Gap
- Na6ZnSe4: 3.0 eV
- NaSbTe2: 0.47 eV
- Pb3Na: 0 eV
- BaNb2O6: 3.77 eV
- YbNbO4: 4.9 eV
- K7NbAs4: 1.8 eV